PbO2
Band gap: 1.7 eV

BaLa2ZnO5
Band gap: 4.7 eV

Ca2FeClO3
Band gap: 2.19 eV

Cu6Si6O18
Band gap: 3.52 eV